For Al2Y, the energy gap is zero. What is the energy gap of Nb3Al2N? It has none, as it is a metal. GdAlO3 is characterized by an energy gap of about 7.08 eV. What is the energy gap of SrSn0.8Al0.2O3? It is 4.0 eV. Nb4AlC3 is a metal (Eg = 0 eV). CsAgCl2 is a wide-gap material. Its energy gap is around 4.17 eV.